What is the band gap of Cs3Bi2Br4.48Cl4.52? It is around 2.78 eV.

For CsCdYSe₃, the band gap is around 2.54 eV.